CeCoSi₃ is metallic, so its band gap is 0 eV. The valence and conduction bands of CsCuCe₂S₆ are separated by 2.0 eV. What is the band gap of CeCuAl₃? It has none, as it is a metal. CeRhGe₃ has no band gap: it is a metal.